Values from experiment

AgB6Cl6 (Pa-3) | experimental | unit cell a = 12.383 Å, 18.26 Å³ per atom